The valence and conduction bands of Li3VO4 are separated by 3.87 eV.

VI3 possesses a band gap of 0.7 eV.

Another example is V3O5, with a band gap of 0.62 eV.

Ca3V2O8 is a wide-gap material whose band gap is 3.55 eV.

The band gap in BaTa2V2O11 amounts to around 2.36 eV.

Sr2V2Se3O13 is a semiconductor with a band gap of approximately 2.96 eV.

HoVO4 has a band gap of 3.79 eV.

Another example is Lu0.5Nd0.5VO4, with a band gap of approximately 3.65 eV.

The band gap in Lu0.5Tm0.5VO4 amounts to about 3.66 eV.

$E_g$(MnV2O6) = 1.31 eV.